Mo0.91W0.09Te2 ($E_g$ = 0.98 eV) is a semiconductor.

Another example is Bi0.6Sb1.4Te3, with a bandgap of approximately 0.18 eV.

The conduction band of cerium(III) telluride lies about 1.2 eV above its valence band.

Tellurium (Te) is a narrow-gap material with a bandgap of 0.33 eV.

For TaPdTe5, the bandgap is zero.

For Ba2YInTe5, $E_g$ = 1.36 eV.